Laboratory data

As measured, CuMoO4 (P-1, roughly, by heat capacity, on a polycrystal) is found to have a Néel temperature of 1.8 K.
AuPrSn (P63mc, by ac susceptibility) was studied experimentally, and its Néel temperature equals 3.3 K.
As measured, Li2Cu(WO4)2 (P-1, by heat capacity, on a polycrystal) is found to have a Néel temperature of 3.9 K.
As measured, SrRu2O6 (P-31m, by neutron diffraction and magnetisation, on a powder) is found to have a Néel temperature of 565 K.
As measured, RhSnTb (P-62m, by magnetometry, on a polycrystal) is found to have a Néel temperature of 20 K.
CuHoSb2 (P4/nmm, by neutron diffraction, on a powder) was studied experimentally, and its Néel temperature equals 4.5 K.
As measured, FeMo2S4 (Cc, of the Fe moments, on a powder, for Fe) is found to have a Néel temperature of 110 K.
As measured, GdB4 (P4/mbm, by magnetic susceptibility, on a single crystal) is found to have a Néel temperature of 43 K.
As measured, Li2CuO2 (Immm, by susceptibility and heat capacity, on a single crystal) is found to have a Néel temperature of 9 K.